Values from experiment

[experimental] P (Cmce, orthorhombic (A17)): orthorhombic to rhombohedral: value = 5 GPa
[experimental] TlBiS2 (R-3m, 295 K): Hydrostatic pressure above which rhombohedral (R-3m) TlBiS2 undergoes a first-order structural phase transition on compression at room temperature (approximate): value = 4 GPa
[experimental] PbO2 (P42/mnm, powder): Pressure (approximate) at which rutile-type PbO2, on compression, distorts by a second-order transition to the orthorhombic CaCl2-type structure: value = 4 GPa
[experimental] GeO2 (Pbcn, powder, 1600 K): Transition pressure between Pnnm (CaCl2-type) and Pbcn (alpha-PbO2-type) GeO2 on compression with laser heating near 1600 K: above it Pbcn is the majority phase and is judged the stable one, below it Pnnm prevails (Pbcn first appears at 41 GPa): value = 44 GPa
[experimental] CuAgS (Cmcm, powder): Pressure at which ambient orthorhombic stromeyerite AgCuS (distorted Ni2In type) transforms on compression to the tetragonal anti-PbClF-type phase (P4/nmm): value = 1.4 GPa
[experimental] VB2 (P6/mmm): Resistance of the VB2 unit-cell volume to compression: zero-pressure bulk modulus B0 = -V dP/dV from high-pressure X-ray diffraction, with the pressure derivative B' fixed at 4.0 (positive: the volume shrinks as pressure rises; uncertainty 2 GPa): value = 262 GPa
[experimental] ZrO2 (P42/nmc, nanostructure): pressure at which the continuous change from tetragonal to cubic fluorite appears complete, at room temperature: value = 30 GPa
[experimental] Zr (P63/mmc, polycrystal): Hydrostatic pressure at which the hcp (alpha) to omega transition of cold-rolled Zr begins on loading (complete at 6.6 GPa, not reversed on release; an onset, not the equilibrium pressure): value = 5.4 GPa
[experimental] La3Ni2O7 (Cmcm, powder, bilayer Ruddlesden-Popper, 300 K): orthorhombic Fmmm to tetragonal I4/mmm (above this pressure): value = 40 GPa
[experimental] AlHO2 (Pmn21, 295 K): Zero-pressure bulk modulus from the fall of cell volume with pressure in the P21nm phase, below about 10 GPa (second-order Birch-Murnaghan fit, K' fixed at 4): value = 142 GPa
[experimental] WS2 (P63/mmc, 280 K): Approximate applied pressure at which bulk 2H-WS2 turns from semiconductor to metal (gradual, isostructural gap closure under compression) at 280 K, from electrical resistivity: value = 22 GPa
[experimental] SiO2 (P3121, 873 K): Elastic constant C13 of quartz after heating changes it from trigonal alpha (P3121/P3221) to hexagonal beta (P6222/P6422), at 600 °C. An absolute value, not a difference; up from 12.4 GPa in the same crystal as alpha-quartz at 19 °C: value = 34.8 GPa
[experimental] LaS (Fm-3m, powder): Pressure at which LaS transforms from the NaCl (B1) to the CsCl (B2) structure on compression (lower end of the reported 27-28 GPa range): value = 27 GPa
[experimental] PbSe (Fm-3m, 70 K): Pressure at which rock-salt PbSe undergoes its first structural phase transition on compression at 70 K: value = 4.5 GPa
[experimental] GaSe (P-6m2, layered hexagonal to rock salt, 300 K): onset of hexagonal to rock salt transition on compression: value = 22 GPa
[experimental] Sn (Im-3m, polycrystal, 295 K): Pressure at which the bcc phase of Sn first appears, from the body-centred orthorhombic phase, on compression at room temperature: value = 40.9 GPa
[experimental] CaO (Fm-3m, powder, 295 K): Pressure at which rocksalt (B1) CaO begins to turn into the CsCl-type (B2, Pm-3m) phase on compression at room temperature; the transition spans about 61.2 to 63.2 GPa: value = 61.2 GPa
[experimental] NiSi (Pnma, powder, 1900 K): pressure above which the CsCl-type phase is stable at 1900 K, where it forms from the intermediate FeSi-type phase and not directly from Pnma: value = 46 GPa
[experimental] ZnGa2Se4 (I-42m, powder, defect stannite, 300 K): onset, defect stannite to defect NaCl-type; coexistence to 18.5 GPa: value = 15.5 GPa
[experimental] Al2SiO5 (P-1): Resistance of kyanite's cell volume to hydrostatic pressure: zero-pressure bulk modulus -V dP/dV from a Birch-Murnaghan fit to 4.56 GPa with K' fixed at 4: value = 193 GPa
[experimental] Y2O3 (C2/m, powder, 295 K): Pressure at which monoclinic B-type Y2O3 begins to transform to the hexagonal A-type phase on compression at room temperature (sluggish; the two coexist up to 44 GPa): value = 23.5 GPa
[experimental] SiO2 (P41212): Approximate pressure at which tetragonal alpha-cristobalite transforms displacively to monoclinic cristobalite II on slow compression (rapid compression suppresses the transition): value = 1.8 GPa
[experimental] TiSe2 (P-3m1, 1T, CDW to non-CDW): suppression of CDW order at low temperature, from jump of quantum oscillation frequencies: value = 4.8 GPa
[experimental] Ni3P (I-4, 295 K): Resistance of the Ni3P cell volume to quasi-hydrostatic pressure (not uniaxial stress), -V dP/dV at zero pressure, positive as the volume shrinks; third-order Birch-Murnaghan fit with K' = 4.5 to powder and single-crystal data below 25 to 35 GPa: value = 195 GPa